The bandgap of Pb₂TiOF(SeO₃)₂Cl is 3.34 eV. The bandgap of GaSe is 2.05 eV. How wide is the bandgap in BaCu2Ge0.3Sn0.7Se4? It's 1.57 eV. What is the bandgap of PbTaSe₂? It has none, as it is a metal. The conduction band of In2FeS3.6Se0.4 lies 1.33 eV above its valence band. AgFeSe₂ is characterized by a bandgap of about 0.23 eV. Take the bandgap of Al₂Se₃ to be 3.1 eV. For HfS1.66Se0.34, Eg = 1.73 eV. BaSe is known to have a bandgap of 3.7 eV. Take the bandgap of Cu₂OSeO₃ to be 2.5 eV.